How wide is the band gap in BTON (BaTaO2N)? It's 1.8 eV. Ruthenium oxide (RuO2) has a band gap of 0 eV. It is a metal.